Going from CuTe2Cl to BeTe, the forbidden gap rises from 1.2 eV to 2.8 eV.

What is the forbidden gap of HgIn2Te4? It is about 0.86 eV.

The forbidden gap of Ba2YInTe5 is about 1.36 eV.

It takes 1.4 eV to lift an electron across the forbidden gap of La2Te3.

For Si2Sb2Te5, $E_g$ = 0.62 eV.